Another example is CsCuZrS3, with a band gap of 1.42 eV.

Cs2MgSn3Se8 (E_g = 1.92 eV) is a semiconductor.

What is the band gap of Cs2HgGe3S8? It is 3.27 eV.

CsCa2Nb3O10 is a wide-gap material whose band gap is around 3.65 eV.

CsLa2Ti2NbO10 is a wide-gap material with a band gap of 3.85 eV.

CsTaGeS5 exhibits a band gap of 1.99 eV.